The band gap is 6.4 eV for cadmium(II) chloride (CdCl2), 2.41 eV for Pb2VO2(SeO3)2Cl, 2.7 eV for niobium pentachloride (NbCl5), 2.64 eV for Cs2NaVCl6, 1.49 eV for Nb3Se5Cl7, 2.8 eV for Bi3O4Cl, 3.51 eV for Cs2SnCl2.57Br3.43, 7.5 eV for strontium dichloride, 3.9 eV for tin dichloride (SnCl2) and 4.03 eV for Cs2SnCl4.86Br1.14.